Hf3Ge2 is a metal, with no band gap.

The conduction band of KEuGeS4 lies 1.71 eV above its valence band.

Mg2GeSe4 is known to have a band gap of 2.02 eV.

Bi4Ge3O12 is characterized by a band gap of 4.1 eV.

Take the band gap of Pb0.94Ge0.06Se to be 0.28 eV.

Consider Li2EuGeS4, which has a band gap of 2.54 eV.

Ba2Cr4GeSe10 possesses a band gap of 0.64 eV.

GeAs2 is a semiconductor with a band gap of about 1.06 eV.

The band gap of HfGe is 0 eV, as it is metallic.

The accepted value for the band gap of GePb4Se5 is 0.35 eV.